The band gap is 3.9 eV for Cs4PbBr6, 1.4 eV for CuTeBr, 2.13 eV for Cs3Bi2Br4.44I4.56, 3.0 eV for CsHgBr3, 5.06 eV for Na3C3N3O3, 2.2 eV for Al5C3N, 0 eV for MoWC2, 5.06 eV for Na2HC3N3O3, 4.15 eV for CsPbCO3F and 2.74 eV for C24H26N2O2S2.